Band gap
- URhSi: 0 eV
- Mg2Ge0.6Si0.4: 0.75 eV
- EuCo₂Si₂: 0 eV
- LuPd₂Si₂: 0 eV
- SiMo₃: 0 eV
- Ba0.928Ca0.072Si2: 1.17 eV